For NaLa(WO₄)₂, the bandgap is 4.07 eV.

Trilithium tantalate's bandgap is 4.65 eV.

It takes approximately 2.78 eV to lift an electron across the bandgap of Ba₂Sb₂O₂S₃.

Neodymium indate exhibits a bandgap of 4.13 eV.

How wide is the bandgap in LiBi₄Nb₃O₁₄? It's around 3.0 eV.

Lithium iodate possesses a bandgap of 4.37 eV.

BaZn(SeO₃)₂ exhibits a bandgap of 3.8 eV.

What is the bandgap of scandia (Sc₂O₃)? It is 6.0 eV.

ScCuCa0.01O2's bandgap is approximately 3.91 eV.

Molybdic oxide (MoO₃) is characterized by a bandgap of 3.0 eV.